| compound | unit cell, measured |
|---|---|
| CeZn11 (I41/amd, 295 K) | a = 10.67 Å, c = 6.87 Å |
| KUF6 (C2/m, 100 K) | b = 8.034 Å |
| Mn2SiS4 (Pnma, powder, olivine, orthorhombic, 300 K) | a = 12.692 Å, b = 7.435 Å, c = 5.941 Å |
| Cu2Te2Cl2O5 (P-4) | a = 7.621 Å, c = 6.32 Å, 16.68 Å³ per atom |
| H2CN2 (P21/c) | 10.49 Å³ per atom |
| LiBH2O4 (P21/c) | 8.73 Å³ per atom |
| CrGe (P213) | a = 4.796 Å |
| EuPt2 (Fd-3m) | a = 7.731 Å, 19.25 Å³ per atom |
| Sm2Tl (P63/mmc) | a = 5.445 Å, c = 6.778 Å, 29.01 Å³ per atom |
| ZnC2O12N12H14 (P-1, 173 K) | 9.42 Å³ per atom |
| Fe3O4 (Fd-3m) | a = 8.394 Å, 10.56 Å³ per atom |
| GeH8N2OF6 (Pnma) | a = 8.869 Å, b = 9.292 Å, c = 7.4 Å, 8.47 Å³ per atom |
| MnSnB2O6 (R-3) | a = 4.781 Å, c = 15.381 Å, 10.15 Å³ per atom |
| Nb3Rh0.02Au0.98 (Pm-3n) | a = 5.203 Å |
| BaCu13 (Fm-3c, powder, cubic NaZn13 type) | a = 11.73 Å |
| C22H16N2 (P21/c, 120 K) | a = 9.059 Å, b = 7.515 Å, c = 12.102 Å |
| HfZr3(SiO4)4 (I41/amd) | a = 6.595 Å, c = 5.976 Å |
| Nb2CoO6 (P42/mnm) | a = 4.726 Å |
| Cs3Mo2Br9 (P63/mmc) | a = 7.648 Å, c = 18.339 Å, 33.18 Å³ per atom |
| La3ZrSb5 (P63/mcm, 213 K) | a = 9.574 Å, c = 6.349 Å |
| GeO2 (P3221, 295 K) | a = 4.989 Å, c = 5.653 Å |
| C12H16IN (P212121, 100 K) | a = 6.944 Å, b = 11.434 Å, c = 15.743 Å, 10.42 Å³ per atom |
| C4H5NO3 (P1, 293 K) | 9.63 Å³ per atom |
| ZnPH9C5NClO5 (P21/c, 293 K) | 11.07 Å³ per atom |
| Ti3Si0.33Al0.67C2 (P63/mmc) | a = 3.074 Å, c = 18.15 Å |
| H10C3N2O3 (P21/c, 293 K) | 7.91 Å³ per atom |
| AgNbO3 (Pbcm, polycrystal, 295 K) | a = 5.547 Å, b = 5.604 Å, c = 15.642 Å |
| Ho2NiB4O10 (P21/c) | 9.02 Å³ per atom |
| InCuS2 (I-42d) | a = 5.523 Å, c = 11.12 Å, 21.20 Å³ per atom |
| HoAs (Fm-3m) | a = 5.769 Å, 24.00 Å³ per atom |
| Mn0.24Pb0.55Bi2.15Te4 (R-3m) | a = 4.407 Å, c = 41.44 Å |
| FeH7SO8 (P-1, 100 K) | 9.86 Å³ per atom |